As measured, Ba2ZrS4 (I4/mmm, powder) is found to have a unit cell of c = 15.964 Å. CaH12CO9 (C2/c, 263 K) was studied experimentally, and its unit cell equals 8.38 Å³ per atom. As measured, HfIr3 (Pm-3m) is found to have a unit cell of a = 3.935 Å, 15.23 Å³ per atom. As measured, Pb0.8Sn0.2S (Pnma, 295 K) is found to have a unit cell of a = 11.55 Å, b = 4.17 Å, c = 4.22 Å. Er2Pd2Pb (P4/mbm) was studied experimentally, and its unit cell equals a = 7.716 Å, c = 3.616 Å, 21.52 Å³ per atom. As measured, GdOs2PC (Cmcm) is found to have a unit cell of b = 10.887 Å. BPPb4O8 (P21/c, 296 K) was studied experimentally, and its unit cell equals 15.17 Å³ per atom. Mn2B0.988 (Fddd) was studied experimentally, and its unit cell equals b = 7.291 Å. As measured, TaNbVTiAl0.4 (Im-3m, BCC solid solution) is found to have a unit cell of a = 3.228 Å. La3SiAgS7 (P63, 293 K) was studied experimentally, and its unit cell equals a = 10.421 Å, c = 5.785 Å, 22.67 Å³ per atom. Sr2LuNbO6 (P21/c, powder) was studied experimentally, and its unit cell equals a = 5.781 Å, b = 5.81 Å. LaNi5 (P6/mmm, powder, 295 K) was studied experimentally, and its unit cell equals c = 3.984 Å. Sr3B2S6 (C2/c) was studied experimentally, and its unit cell equals 23.05 Å³ per atom. As measured, Na2MoC3SeN3 (I41/amd, 110 K) is found to have a unit cell of a = 15.362 Å, c = 11.055 Å, 16.31 Å³ per atom. As measured, Cr2Ge2Te6 (R-3, powder, layered rhombohedral, hexagonal setting) is found to have a unit cell of a = 6.826 Å, c = 20.531 Å. BaLaMnRuO6 (I4/mcm, 295 K) was studied experimentally, and its unit cell equals a = 5.62 Å, c = 7.967 Å.